Rb3Ta2AsS11
Band-gap energy: 2.21 eV

ditantalum nitride (Ta2N)
Band-gap energy: 0 eV

tantalum trialuminide
Band-gap energy: 0 eV

ditantalum pentoxide
Band-gap energy: 4.0 eV

CsNdTa2O7
Band-gap energy: 4.4 eV

Tl3TaS4
Band-gap energy: 2.6 eV

TaCuS3
Band-gap energy: 1.24 eV

tantalum monoboride (TaB)
Band-gap energy: 0 eV

Ta2Ge
Band-gap energy: 0 eV

Ta3Ir
Band-gap energy: 0 eV